The band gap of Na2Ga2SiS6 is about 3.93 eV. The band gap of NbS3 (P21/m) is 0.38 eV. The conduction band of RuS1.96 lies about 1.38 eV above its valence band. For cobalt disulfide (CoS2), the band gap is zero. The accepted value for the band gap of Tl3NbS4 is 2.58 eV. The band gap in SnS1.74Se0.26 amounts to 1.92 eV.